For Ba2As2S4.8Se0.2, the bandgap is 1.92 eV.

MnSb2S4 has a 1.0 eV bandgap.

FeC2(SN)2 has a 3.2 eV bandgap.

Copper iron tin sulfide is a semiconductor. Its bandgap is approximately 1.5 eV.

The bandgap of LaSO is about 2.56 eV.

CsInSnS4 has a 2.92 eV bandgap.

The bandgap in Mg2SnS4 amounts to 2.05 eV.

For diytterbium trisulfide (Yb2S3), $E_g$ = 2.38 eV.

For K2Hg6S7, $E_g$ = 1.51 eV.

Cu2Tl2SnS4 has a bandgap of about 1.4 eV.